compound & method & bulk modulus [GPa] \\
\hline
Cr2SiO4 (Fddd) & experiment & 93.7 \\
Bi2TeI (R-3m, powder) & experiment & 37 \\
CsEuFe4As4 (P4/mmm, powder, tetragonal 1144 type, 300 K) & experiment & 46.3 \\
PbWO4 (I41/a) & experiment & 64 \\
LaMn0.8Ga0.2O3 (Pnma, orthorhombic perovskite Pbnm O', 300 K) & experiment & 153 \\
FeBO3 (R-3c, powder) & experiment & 188 \\
CsCSN (Pnma) & experiment & 13.2 \\
CdO (Fm-3m, powder) & experiment & 147 \\
AlRu (Pm-3m, polycrystal) & experiment & 208 \\
LaAgSb2 (P4/nmm, powder, tetragonal ZrCuSiAs-type, 300 K) & experiment & 67.5 \\
CaTiO3 (Pnma, polycrystal) & experiment & 167.1 \\
Ba0.667La0.333FeO2.833 (Pm-3m) & experiment & 160 \\
Al2O3 (R-3c, 295 K) & experiment & 253.5 \\
LaAg (Pm-3m, 270 K) & experiment & 48.9 \\
FeGe (P213, powder, cubic B20, 230 K) & experiment & 135 \\
CrSiTe3 (R-3) & experiment & 37 \\
AlHO2 (Pmn21, powder) & experiment & 152 \\
PbBiO2I (I4/mmm, powder, tetragonal Sillen X, 300 K) & experiment & 43 \\
Li2O (Fm-3m, 300 K) & experiment & 82 \\
LiIO3 (P63, powder) & experiment & 39.2 \\
ThC0.95 (Fm-3m, powder, rock salt (B1), 300 K) & experiment & 147 \\
ZrGeO4 (I41/a, powder) & experiment & 238 \\
C (Fd-3m, diamond) & experiment & 444.8 \\
TbB4 (P4/mbm, powder, 295 K) & experiment & 176.1 \\
CaWO4 (I41/a, powder, scheelite) & experiment & 77 \\
Ti3GeC2 (P63/mmc, powder) & experiment & 197 \\
Ir (Fm-3m, powder, fcc, 300 K) & experiment & 383 \\
NiO (Fm-3m, rhombohedrally distorted rock salt) & experiment & 170.4 \\
ZrC0.94 (Fm-3m) & experiment & 223.1 \\
PbSe (Fm-3m, powder, rock salt, 298 K) & experiment & 47.9 \\
Ho (P63/mmc) & experiment & 40.2 \\
Ti2GaN (P63/mmc, powder) & experiment & 189 \\